Some typical values of the gap are 4.6 eV for La3TaO7, 2.5 eV for LaS1.86Se0.14, 3.9 eV for La3NbO7, 0 eV for La2Rh3Si5, 0 eV for LaRhSn and 0 eV for Ge5Ir3La2.